Laboratory data

## Fe2P2O7 (P21/c, 296 K)
Experimental results
unit cell: 10.37 Å³ per atom